Consider Ba3In2O5Cu2S1.5Se0.5, which has a band gap of approximately 1.65 eV.

$E_g$(NaInSnS₄) = 2.4 eV.